Ni12P5 is a metal (Eg = 0 eV). NiOOH is characterized by a band gap of approximately 1.75 eV. What is the band gap of UNi2? It has none, as it is a metal. For neon (Ne), Eg = 21.58 eV. Neodymium monoselenide is a metallic conductor, and has no band gap. Nd2SO2 possesses a band gap of approximately 4.28 eV. For NdVO4 (zircon), Eg = 3.72 eV. NdSF is a semiconductor. Its band gap is approximately 2.6 eV. Neodymium sesquiselenide is a semiconductor whose band gap is 1.6 eV. NdCuO2 (Eg = 3.14 eV) is a wide-gap material.